## UO3 (P212121): Experimental band gap of cubic delta-UO3 (Pm-3m, ReO3 type). This is the gap of the delta phase itself, not a difference; the source lists no experimental gap for the P212121 high-pressure phase
Measured results
value: 2.17 eV

## SiC (F-43m): Lowest indirect exciton gap of wurtzite (2H) SiC, against 2.390 eV for zinc-blende (3C) SiC in the same table (the gap itself, which is wider in wurtzite)
Measured results
value: 3.33 eV

## GaN (P63mc, surface, (1-100) face, wurtzite, 300 K): reduction of work function on H adsorption (difference, not absolute value)
Measured results
value: 0.2 eV

## InCuSe2 (I-42d): Band-gap bowing parameter b for Ga replacing In in CuIn1-xGaxSe2, the x^2 coefficient of the fit Eg = 1.03536 + 0.48768 x + b x^2 eV over x = 0 to 1; the gap rises with Ga, and positive b means it lies below the straight line between the end members
Measured results
value: 0.12946 eV

## GaP (F-43m): Energy of the lowest internal d-d excited state (4T2) above the 4A2 ground state of dilute Co2+ (3d7, the singly negative acceptor) on a Ga site in GaP
Measured results
value: 0.559 eV

## ZrN (Fm-3m): Binding energy of the occupied state attributed to nitrogen vacancies in metallic ZrN0.93 (about 7% of N sites vacant), measured from the Fermi level, positive meaning below it. It is a defect level seen in photoemission from the (100) face, not a band gap
Measured results
value: 2.1 eV

## GaN (P63mc, film): Height of the donor (+/0) level of dilute C on the N site above the valence-band maximum (positive = above the edge), from hole trap Ha
Measured results
value: 0.29 eV

## SiC (P63mc, 6-layer polytype): Depth below the conduction-band edge of the only Cr level found in the upper part of the gap of n-type 6H-SiC (trace Cr; positive means below the edge)
Measured results
value: 0.54 eV